Bandgap
- Bi₂Te₂S: 0.22 eV
- CeV₂BiO₈: 1.69 eV
- RuBi₃: 0 eV
- ErV₂BiO₈: 2.63 eV
- CaBi₃: 0 eV
- NaBiO₃: 2.6 eV